Dimagnesium cobalt pentahydride has a 2.0 eV energy gap. Ti4Co2O is a metal, with no energy gap. Co2MnGa is metallic, so its energy gap is 0 eV. LuCo2 has an energy gap of 0 eV. It is a metal. Co0.6Zn0.4Fe2O4 is a semiconductor. Its energy gap is about 1.32 eV. Take the energy gap of CoTeO4 to be 2.42 eV.